NaV2O5 is known to have a forbidden gap of approximately 0.9 eV. Another example is SrGeO3 (Pm-3m), with a forbidden gap of 2.7 eV. Lu0.5Ho0.5VO4 is characterized by a forbidden gap of approximately 3.68 eV. The valence and conduction bands of strontium titanium trioxide (SrTiO3) are separated by 3.2 eV.